Experimental results

| compound | formation enthalpy [kJ/mol], experimental |
|---|---|
| Ba2SiO4 (Pnma, 298 K) | -2297 |